The conduction band of YSeBO2 lies 3.45 eV above its valence band. YZn has no band gap: it is a metal. Ir2Y is a metal, with no band gap. Sr2YNbO6 is known to have a band gap of about 3.9 eV.